E_g(BaB₂O₄) = 6.2 eV.

Ba1.812H2.618Br exhibits a forbidden gap of 3.1 eV.